| Material | Eg (eV) |
|---|---|
| LuRhO₃ | 2.2 |
| Bi₂CrO₆ | 2.05 |
| Pr₃IrO₇ | 0.5 |
| CaFe₂O₄ | 1.9 |
| LaRhO₃ | 1.6 |
| LaBiSSeO | 0.5 |